Table 4. Forbidden gap of some solids
Material	$E_g$ (eV)
Co2MnGe	0
MnO	3.6
Mg0.457Mn0.543SiN2	3.6
Zn0.88Mn0.12Te	2.32
Zn0.9Mn0.1Ga2Se4	2.34
MnS2	2.0